MnO
Band gap: 3.6 eV

Mn2V2O7
Band gap: 1.75 eV

MnZnTe2
Band gap: 2.0 eV

Co2MnGe
Band gap: 0 eV

Zn0.12Mn0.88Ga2Se4
Band gap: 2.65 eV

Mn15Si26
Band gap: 0.7 eV